The accepted value for the forbidden gap of TlSbP2Se6 is 1.68 eV.

For Ga0.832In0.168As0.134Sb0.866, the forbidden gap is about 0.56 eV.

CeAuSb2 is a metal (E_g = 0 eV).

RbSb (E_g = 0.88 eV) is a semiconductor.

SbI3(S8)3 is a semiconductor with a forbidden gap of 2.52 eV.

With a forbidden gap of 0.56 eV, zinc monoantimonide (ZnSb) is a semiconductor.

K2CsSb is a semiconductor whose forbidden gap is 1.0 eV.

Take the forbidden gap of cobalt triantimonide (CoSb3) to be around 0.23 eV.

For Sr2GaSbO6, E_g = 3.83 eV.

Ca6Sb0.94Bi1.06N2 has a forbidden gap of about 1.1 eV.